Values from experiment

formula, source, unit cell
"AgH9C6BrN2 (P21/c, 100 K)", experimental, 10.4 Å³ per atom